{"formula": "UO2 (Fm-3m, 298.15 K)", "source": "experimental", "heat capacity [J/(mol K)]": 64}
{"formula": "W2B (I4/mcm, 298.16 K)", "source": "experimental", "heat capacity [J/(mol K)]": 64}